The energy gap in Li₂HgSnSe₄ amounts to 1.93 eV. For LiGa0.55In0.45Te2, Eg = 1.84 eV.